Experiments find that Sr2ZnSb2 (P63/mmc, polycrystal, subtracted, 280 K) has a thermal conductivity of 0.63 W/(m K).

Experiments find that CaH4SO6 (C2/c, 295 K) has a thermal conductivity of 1.3 W/(m K).

Experiment gives RbZn4As3 (P4/mmm, polycrystal, 97% dense, subtracted, 312 K) a thermal conductivity of 1.6 W/(m K).

Experiments find that InSe (R3m, along c, 295 K) has a thermal conductivity of 0.76 W/(m K).

Experiment gives Cu3SbS4 (I-42m, 300 K) a thermal conductivity of 2.7 W/(m K).

Experiments find that Pb0.5Sn0.5Te0.7Se0.3 (Fm-3m, subtracted, 295 K) has a thermal conductivity of 0.51 W/(m K).

Experiments find that Cu2GeSe3 (Imm2, polycrystal, 295 K) has a thermal conductivity of 1.9 W/(m K).

Experiment gives CaF2 (Fm-3m, 300 K) a thermal conductivity of 10 W/(m K).

Experiments find that LiGaS2 (Pna21, along b, at 296.7 K, by the laser flash method, on a single crystal) has a thermal conductivity of 9.1 W/(m K).

Experiments find that Pb0.6Sn0.4Te0.8Se0.2 (Fm-3m, subtracted, 295 K) has a thermal conductivity of 0.47 W/(m K).

Experiment gives Sc0.66Yb1.34Si2O7 (C2/m, 295 K) a thermal conductivity of 3 W/(m K).

Experiments find that ZnSb (Pbca, 300 K) has a thermal conductivity of 3.5 W/(m K).